Measured properties

ZrTe5 (Cmcm, along b, 295 K) by measurement -> thermal conductivity 0.33 W/(m K)